What is the gap of CeCuAl3? It has none, as it is a metal.

Cs3Cu2I5 is known to have a gap of 3.8 eV.

The gap of copper(II) tantalate is 2.4 eV.

The gap of SrCu2O2 is approximately 3.3 eV.

Copper cobalt sulfide (CuCo2S4) is metallic, so its gap is 0 eV.

Cu2S (chalcocite) has a 1.2 eV gap.

The valence and conduction bands of CuGaSSe are separated by 2.08 eV.

$E_g$(LiVCuO4) = 2.15 eV.

Another example is CuBi(WO4)2, with a gap of 1.8 eV.

Take the gap of NaZrCuS3 to be around 1.4 eV.